Laboratory data

TiAl (P4/mmm, polycrystal, 295 K): Lattice parameter a of the four-atom face-centred L10 cell (√2 times the primitive a) of γ-TiAl holding 1.2 at% W and 52.4 at% Al; an absolute value, not a change | experimental | value 0.3997 nm
RbMgF3 (P63/mmc): Wavelength of the longer-wavelength of two orientation-dependent optical absorption bands tentatively assigned to F centres (fluorine vacancies holding one electron) in irradiated RbMgF3; the fluorine site is not specified | experimental | value 325 nm
GdNbO4 (C2/c, nanostructure): Wavelength of the strong red emission line (5D0 to 7F2) that appears when Eu3+ replaces Gd in GdNbO4-EuNbO4 solid solutions, brightest at 20% Eu; a transition between the dopant's own 4f levels, not the host's band gap | experimental | value 611 nm
TiAl (P4/mmm): Basal edge a of the four-atom face-centred L1_0 cell (sqrt(2) times the primitive a) of TiAl with 5.3 at.% Zr and 46.7 at.% Al; Zr-free TiAl has 0.4000 nm | experimental | value 0.40459 nm
CaF2 (Fm-3m): Wavelength of the shorter-wavelength of the two main absorption bands that dilute Pb on Ca sites introduces inside the band gap of CaF2 (an impurity absorption band, tentatively assigned to lead centres, not the host's edge; Pb amount not stated) | experimental | value 155 nm
Cs2WCl6 (Fm-3m, powder): Approximate wavelength of the lowest-energy d–d absorption maximum (a peak, not an edge) with 18% of the Cl in Cs2WCl6 replaced by O (Cs2WO1.08Cl4.92); oxygen-free Cs2WCl6 has its lowest-energy reported maximum at 440 nm | experimental | value 800 nm
TiAl (P4/mmm): Basal edge a of the four-atom face-centred L1_0 cell (sqrt(2) times the primitive a) of TiAl with 13.6 at.% Zr and 47.9 at.% Al; Zr-free TiAl has 0.4000 nm | experimental | value 0.40916 nm
TiNi (P21/m, film, 98 K): Approximate critical foil thickness below which TiNi does not transform from cubic B2 austenite to B19' martensite on cooling to 98 K; the same alloy in bulk starts to transform at Ms = 248 K, so thinning lowers the transition temperature and disfavours the martensite | experimental | value 100 nm
NaF (Fm-3m): Wavelength of the middle one of three ultraviolet absorption peaks that Ag+ impurity ions add inside the band gap of NaF | experimental | value 213 nm
YVO4 (I41/amd): Approximate wavelength of the Cr5+ internal d-d absorption band 2A1 -> 2E, which lies within the band gap, in YVO4 doped with 1.0-1.5 at.% Cr (co-doped with 3 at.% Yb) | experimental | value 640 nm
Sr2MgWO6 (I4/m, powder, 5 K): Peak wavelength at 5 K of the extra, red-shifted luminescence band that the authors tentatively assign to defect WO6 octahedra made by Mg/W site exchange (disorder estimated at under about 2%, unseen by X-rays). The regular WO6 octahedra of the rock-salt-ordered lattice emit at 404 nm in the same sample. It is an emission maximum, not a band gap | experimental | value 520 nm
NaI (Fm-3m): Peak wavelength of the sub-gap optical absorption band of the F centre (I vacancy holding one electron) in X-irradiated NaI at room temperature | experimental | value 595 nm
NiO (R-3m, film): Lattice parameter of the cubic rock-salt cell (not hexagonal axes) of NiO with nominally 2 at.% Al, against 0.417 nm for the undoped film; the series scatters with no steady trend | experimental | value 0.416 nm
Y4Al2O9 (P21/c, polycrystal, 295 K): Peak wavelength of the main broad photoluminescence excitation band (emission monitored at 385 nm) of oxygen-deficient Y4Al2O9, an optical transition below the band gap. The authors relate it to F-type centres on oxygen vacancies, as they do the same band in oxygen-deficient Y3Al5O12; the vacancy's site, charge state and concentration were not determined | experimental | value 250 nm
ZrCu (Pm-3m): Lattice constant b (unique axis) of the monoclinic P21/m (B19') martensite (4-atom cell) formed by quenching CsCl-type CuZr | experimental | value 0.4209 nm
MgTiO3 (R-3, nanostructure, 83 K): Wavelength of the sharp 2E to 4A2 emission line of the Cr3+ dopant (an internal d-d transition, not the band gap) in MgTiO3 with 0.1% of Mg replaced by Cr, at 83 K | experimental | value 733.5 nm
TiNi (P21/m, film): Approximate film thickness below which the resistivity hysteresis of TiNi's thermal transformation (cubic austenite to monoclinic martensite by way of the R phase, to which the hysteresis is attributed) vanishes in cycling between -150 and 150 degC; the hysteresis shrinks as films are thinned below 300 nm, so thinning suppresses the transformation | experimental | value 50 nm
NbRu (P4/mmm, 1148 K): Lattice constant c of the tetragonal (beta') phase of NbRu at 875 °C, just below its transition from the CsCl-type phase (one-formula-unit cell) | experimental | value 0.3307 nm
Fe3Ge (Fm-3m, powder): Room-temperature bcc-subcell parameter (half the cubic D03 cell edge) once all Ge in ordered Fe3Ge is replaced by Si (Fe3Si); it falls linearly with Si content from 0.2882 nm in Fe3Ge, measured in steps of 20% of the Ge | experimental | value 0.2826 nm
Al2O3 (C2/m, powder): Wavelength of the lower-energy R luminescence line (internal 2E to 4A2 d-d transition, not a band gap) of trace Cr3+ on the octahedral Al site of theta-Al2O3 | experimental | value 686.7 nm
ZrCu (Pm-3m): Lattice constant a at room temperature of the monoclinic P21/m (B19') martensite (4-atom cell, unique axis b) formed from CsCl-type CuZr (a = 0.3262 nm) | experimental | value 0.32823 nm
LiNbO3 (R3c): Wavelength at the maximum of the sub-gap absorption band that Cu+ adds to LiNbO3, assigned to charge transfer from Cu+ to Nb5+, with up to about 5e18 Cu+ per cm3; an optical transition, not the band gap | experimental | value 400 nm
Ba2SnO4 (I4/mmm, 295 K): Peak wavelength of the broad blue photoluminescence band of Ba2SnO4 with Ti replacing 0.5 to 15% of the Sn (Ba2Sn1-xTixO4, x = 0.005-0.15), under UV excitation at room temperature; an emission ascribed to isolated TiO6 centres, not the host's band gap | experimental | value 425 nm
UBi2 (P4/nmm, (001) face): Approximate in-plane lattice constant of the square lattice seen by STM on small (001) facets of vacuum-cleaved UBi2 (the spacing itself, not a change); it matches the bulk a = 0.4445 nm | experimental | value 0.45 nm
SrO (Fm-3m, powder): Wavelength of the absorption band that Bi3+ doping (0.05-0.7 mol%) adds below the absorption edge of SrO; it grows with Bi content, while undoped SrO reflects fully down to about 230 nm | experimental | value 275 nm
Ti (P63/mmc, 1173 K): Cubic lattice constant of Ti after the change from hcp to bcc (beta), measured at 900 degC, just above the transition | experimental | value 0.331 nm
LaAlO3 (R-3c, powder, 295 K): Peak wavelength of the O2- to Eu3+ charge-transfer band (valence band to the empty Eu 4f level inside the gap, not the host band gap) in LaAlO3 with 4% of La replaced by Eu, from the room-temperature photoluminescence excitation spectrum | experimental | value 327 nm
LiNbO3 (R3c): Wavelength of the optical absorption peak below the band edge assigned to V4+ ions in V-doped LiNbO3 crystals (0.1-1.0 mol% V; V proposed to be on Li sites up to 0.5 mol% and possibly on Nb sites above) | experimental | value 475 nm
ZrCu (Pm-3m): Lattice constant c at room temperature of the monoclinic Cm martensite (16-atom cell, unique axis b) formed from CsCl-type CuZr (a = 0.3262 nm) | experimental | value 0.53453 nm
Fe3Ge (Fm-3m, powder): Room-temperature bcc-subcell parameter (half the cubic D03 cell edge) of ordered Fe3Ge with no Si; it falls linearly as Si replaces Ge, to 0.2826 nm at full replacement (Fe3Si) | experimental | value 0.2882 nm
SiC (P63mc, 4-layer polytype, 7 K): Wavelength of the strongest zero-phonon emission line (ClV1) that Cl implantation (1e12 cm-2, annealed at 1100 degC) creates in 4H-SiC, absent after Ar implantation. It is assigned to Cl on a C site bound to a neighbouring Si vacancy (on-axis hh configuration), not to isolated Cl | experimental | value 1350 nm
CaF2 (Fm-3m): Peak wavelength of the optical absorption band that the F centre (a fluorine vacancy holding one electron) adds inside the band gap; a transition of the defect, not the host gap | experimental | value 378 nm